It takes approximately 3.75 eV to lift an electron across the forbidden gap of Li₂SrGeS₄.

Sr₂ScO₃CuS is a wide-gap material whose forbidden gap is approximately 3.17 eV.

The forbidden gap is 4.0 eV in SrSn0.8Al0.2O3, against 2.38 eV in Sr₂SnS₅.

The forbidden gap of SRO (SrRuO₃) is 0 eV, as it is metallic.

How wide is the forbidden gap in Sr₂ZnMoO₆? It's 2.7 eV.